What is the gap of LaNiBN? It has none, as it is a metal.

For SrLiAl3N4, the gap is 4.7 eV.

E_g(Mg0.457Mn0.543SiN2) = 3.6 eV.

Going from Zn2NBr to copper(I) thiocyanate, the gap rises from 3.28 eV to 3.5 eV.

The gap of NH4Zn2BO3Cl2 is about 6.53 eV.

LiSi2N3 has a wider gap (6.4 eV) than CaSiN2 (orthorhombic) (4.16 eV).

How wide is the gap in CASN? It's 4.91 eV.

C5H6ClN3O2 (E_g = 2.87 eV) is a semiconductor.